C₂₂H₁₈NPCuI
Energy gap: 2.3 eV

C₂₂H₁₄ (P-1)
Energy gap: 1.78 eV